Pu2TeO2 is known to have a gap of approximately 0.65 eV. SmNbO4 has a wider gap (4.95 eV) than NiWO4 (2.97 eV). Consider Ni2Mo3O8, which has a gap of about 1.7 eV. Take the gap of KVO3 to be 3.1 eV. The valence and conduction bands of Li2SnTeO6 are separated by approximately 4.0 eV.